Experimental results

formula	ionisation energy (experimental) [eV]
PbTiO3 (P4mm, surface, (001) face, tetragonal perovskite)	6.2
SnH5CI3N2 (Amm2, film)	5.34
CuInS2 (I-42d, film, chalcopyrite)	5.4
Ge (Fd-3m, (111) face)	4.74
NiO (Fm-3m, film)	5.4
Ge (Fd-3m, (111) face)	4.8
SnS (Pnma, (100) face)	4.71
SrSnO3 (Pnma, film, 11 nm)	7.923
ZrS1.5Se0.5 (P-3m1, (001) face)	6.74
Se (P3221, film)	5.84
CsPbIBr2 (Pm-3m)	5.58
CsSnI3 (Pnma, film, orthorhombic perovskite)	5.69
C54H58Si2 (P-1, film)	5.02
TiO2 (P42/mnm, (110) face)	8